Measured properties

- FePt (P4/mmm, film): elastic constant C33 (experimental) 309 GPa
- Ru (P63/mmc): elastic constant C33 (experimental) 640.5 GPa
- SnPS3 (Pc, 293 K): elastic constant C33 (experimental) 45 GPa
- CrSi2 (P6222, hexagonal C40): elastic constant C33 (experimental) 385.2 GPa
- GeO2 (P3221): elastic constant C33 (experimental) 118 GPa
- TiO2 (P42/mnm): elastic constant C33 (experimental) 480 GPa
- GaN (P63mc, 300 K): elastic constant C33 (experimental) 398 GPa
- GaSe (P-6m2): elastic constant C33 (experimental) 35.1 GPa
- MoS2 (R3m, 3-layer polytype): elastic constant C33 (experimental) 48.32 GPa
- BaTiO3 (P4mm): elastic constant C33 (experimental) 151 GPa
- KNbO3 (Amm2): elastic constant C33 (experimental) 186 GPa
- InN (P63mc, film): elastic constant C33 (experimental) 265 GPa
- SiO2 (P3121, alpha-quartz (trigonal, point group 32), 303.15 K): elastic constant C33 (experimental) 105.5 GPa
- NdScO3 (Pnma): elastic constant C33 (experimental) 307.9 GPa
- WSe2 (P63/mmc, few layer, 2H, 300 K): elastic constant C33 (experimental) 52.1 GPa
- GdScO3 (Pnma): elastic constant C33 (experimental) 294 GPa
- AlN (P63mc, film): elastic constant C33 (experimental) 375 GPa
- Co (P63/mmc): elastic constant C33 (experimental) 357 GPa
- Ga2O3 (C2/m): elastic constant C33 (experimental) 328.7 GPa
- SiO2 (P42/mnm): elastic constant C33 (experimental) 762 GPa
- ZnP2 (P41212): elastic constant C33 (experimental) 115.7 GPa
- TiB1.97 (P6/mmm): elastic constant C33 (experimental) 458.1 GPa
- NbSi2 (P6222): elastic constant C33 (experimental) 468 GPa
- FePd (P4/mmm, L10 ordered (CuAu type), 300 K): elastic constant C33 (experimental) 239 GPa
- Be (P63/mmc, 300 K): elastic constant C33 (experimental) 356.7 GPa
- ZrSiO4 (I41/amd, 295 K): elastic constant C33 (experimental) 490.8 GPa
- NbP (I41md, tetragonal non-centrosymmetric, 77 K): elastic constant C33 (experimental) 270 GPa
- MoSe2 (P63/mmc): elastic constant C33 (experimental) 54.9 GPa
- Sn (I41/amd): elastic constant C33 (experimental) 90.6 GPa
- CaMg2 (P63/mmc): elastic constant C33 (experimental) 65.5 GPa
- MgCO3 (R-3c): elastic constant C33 (experimental) 156 GPa
- VSi2 (P6222): elastic constant C33 (experimental) 422.3 GPa